ReO3 is metallic, so its band gap is 0 eV.

The band gap of ReBe22 is 0 eV, as it is metallic.

What is the band gap of NbRe? It has none, as it is a metal.

For Re2B, the band gap is zero.